For CaSe, $E_g$ = 3.85 eV. How wide is the band gap in CaFe2O4? It's about 1.9 eV. Ca2CdAs2 is a semiconductor with a band gap of approximately 1.0 eV. The band gap of CaPt3P is 0 eV, as it is metallic. The conduction band of CaMnGe2O6 lies around 3.44 eV above its valence band. Ca2Si possesses a band gap of approximately 0.9 eV.